Laboratory data

[measured] TbTaO4 (P2/c, from the specific heat, on a powder): Néel temperature = 2.1 K
[measured] Tb2S3 (Pnma, the upper of two transitions): Néel temperature = 12.5 K